The band gap is 0 eV for MgAl, 1.0 eV for MgCu2O3, 2.05 eV for Mg2SnS4 and 12.2 eV for MgF2.